Some typical values of the energy gap are 4.3 eV for lanthanum orthotellurate (La₂TeO₆) and 0 eV for LaAl₃Au.